| Compound | Band gap (eV) |
|---|---|
| In0.93Ga0.07As | 0.48 |
| Y2InSbO7 | 2.62 |
| NaInSnS4 | 2.4 |
| Ag2In2SiSe6 | 1.68 |